VMoO5 possesses an energy gap of about 1.6 eV. MoP2 is a metal ($E_g$ = 0 eV). MoGe2 is a metal, with no energy gap. The valence and conduction bands of Tl2Mn2O7 are separated by around 1.6 eV. Ag2MnSnS4 has an energy gap of 2.0 eV. PrMnO3 is a semiconductor. Its energy gap is 1.0 eV.